| Compound | Band gap (eV) |
|---|---|
| Ba2BiInSe5 | 1.4 |
| BaCd2P2 | 1.46 |
| BaHf0.331Zr0.669S3 | 1.88 |
| BaB2O4 | 6.2 |